The valence and conduction bands of TlBiP2S6 are separated by about 1.81 eV. For Ba2As1.25Bi0.75Se5, the band gap is about 1.37 eV. BiZn2VO6 possesses a band gap of 2.4 eV. ErV2BiO8 is a semiconductor whose band gap is around 2.63 eV. CuBiSeCl2 has a 1.33 eV band gap. Bismuth telluroiodide is a narrow-gap material with a band gap of approximately 0.38 eV. The valence and conduction bands of bismuth silicon oxide are separated by approximately 3.25 eV. Another example is BiGdO3, with a band gap of around 2.25 eV. The band gap in BiMn2O5 amounts to approximately 1.2 eV. The valence and conduction bands of Bi2TeSe2 are separated by 0.25 eV.